Bandgap
- MgSiN2: 5.6 eV
- Mg2PN3: 5.0 eV
- Sn3N4: 1.55 eV
- BN (hexagonal): 5.96 eV
- Sr2Si5N8: 4.68 eV
- Ca5Bi2(NH)2: 0.94 eV